Experimental results

- Co2FeGe (Fm-3m, full-Heusler): saturation moment per atom (experimental) 1.4 μB
- Sc0.82Nb0.18Fe2 (P63/mmc, 4 K): saturation moment per atom (experimental) 0.86 μB
- UGe2 (Cmmm, orthorhombic, ferromagnetic): saturation moment per atom (experimental) 0.47 μB
- Sr2FeMoO6 (I4/m, polycrystal, 8 K): saturation moment per atom (experimental) 0.34 μB
- Eu2In (Pnma): saturation moment per atom (experimental) 4.8 μB
- SmMn2Ge1.6Si0.4 (I4/mmm, 1.5 K): saturation moment per atom (experimental) 0.55 μB
- Fe5SiB2 (I4/mcm, powder, tetragonal Cr5B3-type, 10 K): saturation moment per atom (experimental) 1.2 μB
- DyOBr (P4/nmm, tetragonal layered, DyOCl-type, 2 K): saturation moment per atom (experimental) 3.1 μB
- Co1.3Mn1.7Ga (F-43m, 5 K): saturation moment per atom (experimental) 0.68 μB
- Ni0.68Rh0.32 (Fm-3m, 2 K): saturation moment per atom (experimental) 0.22 μB
- Ca3(CoO3)2 (R-3c, 10 K): saturation moment per atom (experimental) 0.42 μB
- MnSi0.856Ge0.144 (P213, 5 K): saturation moment per atom (experimental) 0.22 μB
- Cs2AgF4 (Cmce): saturation moment per atom (experimental) 0.13 μB
- CoRhMnGa (Fm-3m, 5 K): saturation moment per atom (experimental) 0.85 μB
- Mn5PB2 (I4/mcm, polycrystal, 5 K): saturation moment per atom (experimental) 0.67 μB
- Co0.75Fe1.25VGe (Im-3m, 100 K): saturation moment per atom (experimental) 0.41 μB
- Co1.48Mn1.52Ga (F-43m, 5 K): saturation moment per atom (experimental) 0.74 μB
- Ni0.75Pd0.25 (Fm-3m): saturation moment per atom (experimental) 0.59 μB
- YCo10Mo2 (I4/mmm, 4.2 K): saturation moment per atom (experimental) 0.65 μB
- Fe0.2Ni0.8 (Fm-3m): saturation moment per atom (experimental) 1 μB
- ErCo10Mo2 (I4/mmm, 4.2 K): saturation moment per atom (experimental) 0 μB
- Co2FeSi (Fm-3m, L2_1 Heusler, 5 K): saturation moment per atom (experimental) 1.5 μB
- SrFe0.8Co0.2O3 (Pm-3m, 2 K): saturation moment per atom (experimental) 0.73 μB
- Mg0.4Ni0.6Fe2O4 (Fd-3m, 5 K): saturation moment per atom (experimental) 0.23 μB